How wide is the bandgap in Eu3InP3? It's 0.5 eV.

Cu2EuGeSe4 is a semiconductor whose bandgap is about 1.74 eV.

The valence and conduction bands of europium orthosilicate (Eu2SiO4) are separated by 2.5 eV.

Take the bandgap of Lu2EuSe4 to be about 1.7 eV.

EuZn2Sb2 exhibits a bandgap of 0.45 eV.

Europium(II) hydride (EuH2) possesses a bandgap of 1.85 eV.

Cesium europium tribromide (CsEuBr3) has a 2.9 eV bandgap.

It takes 1.88 eV to lift an electron across the bandgap of KEuPSe4.

EuGePt is a metal, with no bandgap.

Europium (Eu) has no bandgap: it is a metal.